For UAs₂, the band gap is zero. The valence and conduction bands of NaAsS₂ are separated by about 2.23 eV. GaP0.8As0.2's band gap is around 2.2 eV. GaAs0.25Sb0.75 is characterized by a band gap of 0.68 eV. LaRu₄As₁₂ is a metallic conductor, and has no band gap. NbAs is a metal (Eg = 0 eV). How wide is the band gap in GaAs? It's 1.42 eV. Ga0.877In0.123As0.112Sb0.888 has a 0.58 eV band gap. Going from K₂SnAs₂S₆ to Hg₃AsSe₄Br, the band gap rises from 1.89 eV to 2.1 eV.